What is the forbidden gap of LaPt5? It has none, as it is a metal.

Platinum manganese (MnPt) is a metal, with no forbidden gap.

For PtSn, the forbidden gap is zero.

ThPt2 is metallic, so its forbidden gap is 0 eV.

LaPt2Ge2 has a forbidden gap of 0 eV. It is a metal.

The forbidden gap of platinum is 0 eV, as it is metallic.

The forbidden gap of PtFe is 0 eV, as it is metallic.

PtCo is metallic, so its forbidden gap is 0 eV.

PtTa has no forbidden gap: it is a metal.

The forbidden gap of platinum silicide is 0 eV, as it is metallic.